AlMo₃
Energy gap: 0 eV

FeGa2.466Al0.534
Energy gap: 0.35 eV

Yb₂AlSi₂
Energy gap: 0 eV

AlOs
Energy gap: 0 eV